Laboratory data

formula & method & unit cell \\
\hline
LiCuO (I4/mmm) & experiment & a = 8.51 Å, c = 3.81 Å, 11.5 Å³ per atom \\
CaCO3 (R-3c) & experiment & a = 4.99 Å, c = 17.06 Å, 12.3 Å³ per atom \\
MnB2H8 (I41/acd, 295 K) & experiment & a = 7.85 Å, c = 12.15 Å, 8.5 Å³ per atom \\
MgTiO3 (R-3, powder) & experiment & a = 5.06 Å, c = 13.9 Å \\